Table 4. Band gap of some solids
Material	E_g (eV)
BaHf0.45Zr0.55S3	1.88
silver orthothioarsenite (Ag3AsS3)	2.0
Mo6S3Br6	1.64
Sr3GeOS4	4.1
CuY3GeS7	2.12
Tl4Sn5S12	1.51